For CeFe₂Al₁₀, the forbidden gap is 0.06 eV. HfNi₂Al has a forbidden gap of 0 eV. It is a metal. Al₃Nb is a metallic conductor, and has no forbidden gap. For MoAl₂, the forbidden gap is zero. Nb₄AlC₃ is a metal, with no forbidden gap. AlPt is a metal (Eg = 0 eV). What is the forbidden gap of AlPO₄? It is 8.1 eV. CaAl₂Si₂ is metallic, so its forbidden gap is 0 eV. What is the forbidden gap of CuAlSe₂? It is around 2.67 eV. For Cu1.1Al0.9Se1.9, the forbidden gap is 2.61 eV.